Y0.667Cu3Ti4O12
Band gap: 1.8 eV

MgY₆Si₂S₁₄
Band gap: 2.26 eV

Y₃GaO₆
Band gap: 5.49 eV

yttrium(III) phosphide
Band gap: 1.0 eV